Cu0.88Ag0.1InTe2 is a semiconductor. Its gap is 0.96 eV.

The gap of MnCd4Te5 (1.72 eV) is narrower than that of Tl2TeBr6 (2.06 eV).

Another example is Mn(BiTe2)2, with a gap of 0.17 eV.

K2Cd2Te3 has a wider gap (1.93 eV) than AuIn5Te8 (0.77 eV).